Take the band gap of B4.3C to be around 2.09 eV. What is the band gap of CeCrB4? It has none, as it is a metal.